Table 2. Band gap of some solids
Material	$E_g$ (eV)
PbMo6Se8	0
Pb0.4Ca0.3Sr0.3MoO4	3.4
lead hexathiohypodiphosphate	2.57
Zn3Pb3TeV2O14	3.68
lead(II,IV) oxide (Pb3O4)	2.14
Pb2Se2O7	3.49